The valence and conduction bands of Cu2WS4 are separated by around 2.1 eV. W has no gap: it is a metal. RuW has no gap: it is a metal. Zn3WN4 is a wide-gap material with a gap of 4.0 eV.